Laboratory data

According to lab measurements, Mn0.98Mg0.01Ca0.01CO3 (R-3c) has an elastic constant C14 of -17.3 GPa.
According to lab measurements, LaAlO3 (R-3c) has an elastic constant C14 of 46 GPa.
According to lab measurements, Ca3TaGa3Si2O14 (P321, 296 K) has an elastic constant C14 of 0.6 GPa.
According to lab measurements, MgCO3 (R-3c) has an elastic constant C14 of -19 GPa.